For MgGa₂Se₄ (I-4), Eg = 2.96 eV. For GaAs, the bandgap is 1.42 eV. The valence and conduction bands of Ga0.85In0.15Se are separated by 1.89 eV. Another example is TlGaSe₂, with a bandgap of about 1.93 eV.